| Material | E_g (eV) |
|---|---|
| mercury thiochromite (HgCr₂S₄) | 1.4 |
| CsHgSbSe₃ | 1.65 |
| CsHgYSe₃ | 2.54 |
| Hg₃AsS₄Cl | 2.41 |
| HgMg | 0 |
| mercury indium selenide (HgIn₂Se₄) | 1.45 |
| KHgSb | 0.2 |
| Tl₂Hg₃S₄ | 2.05 |
| HgSb₄S₈ | 1.68 |
| CuHgSCl | 1.52 |